UPtGa5 has no band gap: it is a metal. UAl3Ni2 is a metal (E_g = 0 eV). MnU6 is metallic, so its band gap is 0 eV. U6Ni is metallic, so its band gap is 0 eV.